| Compound | Energy gap (eV) |
|---|---|
| K(NiS)₂ | 0 |
| YNi₄B | 0 |
| MoNiP | 0 |
| SrNi₂Ge₂ | 0 |